CsSnIBr2
Bandgap: 1.65 eV

Cs2ZnGe3Te8
Bandgap: 1.07 eV

Cs2SnCl2.57Br3.43
Bandgap: 3.51 eV

Cs2ZnGe3S8
Bandgap: 3.32 eV